NdInO3's forbidden gap is around 4.13 eV.

The forbidden gap in PrFeO3 amounts to about 1.99 eV.

ZnRh2O4 has a 2.2 eV forbidden gap.

Going from Pr2TeO6 to Ga1.2In0.8O3, the forbidden gap rises from 3.7 eV to 3.82 eV.

Consider Fe(IO3)3, which has a forbidden gap of approximately 2.1 eV.

Another example is YbMnO3, with a forbidden gap of about 1.35 eV.

BaZr0.8Sn0.2O3 is a wide-gap material with a forbidden gap of about 4.5 eV.

The forbidden gap in FeNbO4 amounts to approximately 2.05 eV.

The conduction band of Bi0.5Na0.5TiO3 lies about 3.3 eV above its valence band.